It takes about 2.2 eV to lift an electron across the bandgap of Fe₂O₃. The bandgap of LaTiO₃ is approximately 0.2 eV. SbTaO₄ is a wide-gap material whose bandgap is 3.7 eV. The accepted value for the bandgap of Ni₃(PO₄)₂ is about 4.74 eV. It takes 7.2 eV to lift an electron across the bandgap of ScPO₄. Y₂NiMnO₆ is a semiconductor. Its bandgap is 1.68 eV. For LaOBr, E_g = 5.35 eV. How wide is the bandgap in CuWO₄? It's approximately 2.3 eV. TiOBr (E_g = 1.65 eV) is a semiconductor. The valence and conduction bands of HoMnO₃ are separated by 1.35 eV.